With a bandgap of approximately 2.06 eV, BaScCuS3 is a semiconductor.

The bandgap in BaSi2 amounts to 1.3 eV.